[experimental] CsSmMnSe3 (Cmcm, 153 K): unit cell = a = 4.262 Å, b = 15.715 Å, c = 11.223 Å
[experimental] In1.942Sn0.058O3 (Ia-3, doped, bixbyite): unit cell = a = 10.133 Å
[experimental] BiH(SeO3)2 (Cc, 173 K): unit cell = a = 5.541 Å, b = 6.675 Å, c = 15.476 Å
[experimental] BiPbClO2 (Cmcm): unit cell = a = 5.627 Å, b = 12.425 Å, c = 5.575 Å, 19.49 Å³ per atom
[experimental] C10H5ClNO (P-1, 300 K): unit cell = 10.48 Å³ per atom
[experimental] TiAgHg2 (P4/mmm): unit cell = a = 4.15 Å, c = 4.06 Å, 17.48 Å³ per atom
[experimental] CdCO3 (R-3c, powder): unit cell = a = 4.92 Å, c = 16.295 Å
[experimental] ZnSnO3 (R3c, powder): unit cell = a = 5.262 Å, c = 14.003 Å
[experimental] NaPH2O4 (P21/c): unit cell = 11.51 Å³ per atom
[experimental] NaGdS2 (R-3m, powder): unit cell = a = 4.019 Å, c = 19.958 Å
[experimental] H4C2NCl (P212121, 193 K): unit cell = a = 4.828 Å, b = 10.497 Å, c = 14.83 Å, 11.74 Å³ per atom
[experimental] C8H5FeNO2S (P21/m, 100 K): unit cell = 12.27 Å³ per atom
[experimental] KH11C5O8S (P21, 140 K): unit cell = 8.87 Å³ per atom
[experimental] CsCdPO4 (P21, 100 K): unit cell = 17.27 Å³ per atom
[experimental] NbBi2O6 (Pbca, 295 K): unit cell = a = 5.426 Å, b = 16.656 Å, c = 5.428 Å, 13.63 Å³ per atom
[experimental] Ag (Fm-3m): unit cell = a = 4.08 Å
[experimental] Sr0.36Ca0.64Al2Ge2 (P-3m1, 200 K): unit cell = a = 4.193 Å, c = 7.281 Å
[experimental] In2VO5 (Pnma, orthorhombic, 293 K): unit cell = a = 7.251 Å, b = 3.469 Å, c = 14.877 Å
[experimental] C18H22Al2O4Se2 (P-1, 163 K): unit cell = a = 7.582 Å, b = 7.859 Å, c = 9.786 Å
[experimental] Ca3Ti2O7 (Cmc21, powder, 295 K): unit cell = a = 19.507 Å
[experimental] CaCo0.898Ni0.972As2 (I4/mmm): unit cell = a = 4.027 Å, c = 10.058 Å
[experimental] NaC5ON6H5 (P21/c, 100 K): unit cell = 10.43 Å³ per atom
[experimental] MnSO3 (P21/c): unit cell = 13.38 Å³ per atom
[experimental] GdNd4Si4 (P41212, tetragonal, 300 K): unit cell = a = 7.841 Å, c = 14.717 Å
[experimental] EuTbCuSe3 (Pnma, powder): unit cell = a = 10.603 Å, b = 4.084 Å, c = 13.393 Å
[experimental] ZnH8C6O4 (P-1, 120 K): unit cell = 9.64 Å³ per atom
[experimental] PbBi2Te4 (R-3m, powder): unit cell = a = 4.438 Å, c = 41.775 Å
[experimental] Li3PO4 (Pnma, powder): unit cell = b = 6.12 Å
[experimental] Ho2Ni3B6 (Cmmm, 300 K): unit cell = a = 7.686 Å, b = 8.668 Å, c = 3.474 Å
[experimental] C18H15N2 (P-1, 296 K): unit cell = 10.29 Å³ per atom
[experimental] Ge (P63/mmc, 4-layer polytype, powder): unit cell = a = 3.99 Å, c = 13.107 Å
[experimental] SiO2 (P6/mmm): unit cell = a = 13.783 Å, c = 11.19 Å, 18.05 Å³ per atom